For HoVO₄, the gap is around 3.79 eV.

LiMgP0.83V0.17O4 exhibits a gap of 3.9 eV.

For BaPb0.75Bi0.25O3, the gap is zero.

For Sr₅Nb₄O₁₅, the gap is 4.04 eV.